Triuranium silicide (U3Si) is a metallic conductor, and has no gap. For UMn2Ge2, the gap is zero. TmNiSb is a narrow-gap material with a gap of around 0.26 eV. The gap of TmV2BiO8 is approximately 2.61 eV.